LiTaO3 is known to have a band gap of about 4.7 eV. Ba3ScInO5Cu2S2 possesses a band gap of approximately 2.41 eV.